RbCuZrSe3
Band gap: 0.95 eV

Ag2BaSiSe4
Band gap: 1.83 eV